The conduction band of yttrium(III) hydride lies 2.45 eV above its valence band.

Tl3Y is metallic, so its band gap is 0 eV.

What is the band gap of strontium yttrium tantalate (Sr2YTaO6)? It is 4.7 eV.

It takes 6.0 eV to lift an electron across the band gap of yttrium scandium aluminum garnet (Y3Sc2Al3O12).